ZnCdSe₂
Band gap: 2.1 eV

Al0.08In1.92Se3
Band gap: 1.8 eV

CuSbPbS1.5Se1.5
Band gap: 1.06 eV

CsZnYSe₃
Band gap: 2.41 eV